CsPbBr0.3Cl2.7 has a wider gap (2.86 eV) than Cu2PbO2 (1.7 eV).